- NiS (R3m): Linear thermal expansion coefficient of NiS in the NiAs-type (P63/mmc, alpha) structure, against 145e-7 1/K for R3m millerite (beta); no axis or temperature range stated: value (experimental) 163 1e-7 1/K